| Crystal | $E_g$ (eV) |
|---|---|
| YMg2Cu9 | 0 |
| CsCuBr3 | 1.8 |
| Cu2.07Zn1.06Ge0.86Si0.10Se4 | 1.36 |
| CuNi(CN)4 | 2.7 |